Values from experiment

SrTi0.334Fe0.333Ta0.333O3 (Pnma, cation-disordered orthorhombic perovskite (Pbnm), Pbnm setting) was studied experimentally, and its unit cell equals a = 5.606 Å, b = 5.58 Å, c = 7.889 Å.
Ba0.99Ce0.01WO4 (I41/a, 295 K) was studied experimentally, and its unit cell equals a = 5.615 Å, c = 12.721 Å.
As measured, CeSnPd (Pna21) is found to have a unit cell of a = 7.536 Å, b = 7.965 Å, c = 4.705 Å, 23.53 Å³ per atom.
As measured, TbTiSi (P4/nmm) is found to have a unit cell of a = 4.024 Å, c = 7.574 Å, 20.44 Å³ per atom.
As measured, K2Mn3P4H4O12 (R-3m, 293 K) is found to have a unit cell of a = 5.449 Å, c = 35.432 Å, 12.15 Å³ per atom.
EuFe2As2 (I4/mmm, ThCr2Si2-type tetragonal) was studied experimentally, and its unit cell equals a = 3.907 Å, c = 12.114 Å.
As measured, TbAlGa (P6/mmm) is found to have a unit cell of a = 4.434 Å, c = 3.637 Å.
Cu0.68Ag0.3InTe2 (I-42d) was studied experimentally, and its unit cell equals a = 6.258 Å, c = 12.496 Å.
ZrTe6Cl6 (Pbcm) was studied experimentally, and its unit cell equals a = 10.954 Å, b = 10.852 Å, c = 13.245 Å, 30.28 Å³ per atom.
As measured, Ca2ZnSi2O7 (P-421m) is found to have a unit cell of a = 7.828 Å, c = 5.014 Å, 12.80 Å³ per atom.
As measured, Ti0.291Cr0.526Pt3.182 (Pm-3m) is found to have a unit cell of a = 3.902 Å.
As measured, Fe0.998Mn0.002CO3 (R-3c, 300 K) is found to have a unit cell of a = 4.691 Å, c = 15.368 Å.